Band gap
- K2TiCu2S4: 2.04 eV
- CuAgZnSnS4: 1.4 eV
- NaZrCuS3: 1.4 eV
- Ti0.96Cu0.04O2: 3.06 eV
- GaCuO2 (Pna21): 1.47 eV
- Cu2BaSnSe4: 1.72 eV
- LiCu3TiSe4: 1.86 eV
- CuIn5Te8: 0.94 eV
- CeMg2Cu9: 0 eV
- UCu2Sn: 0 eV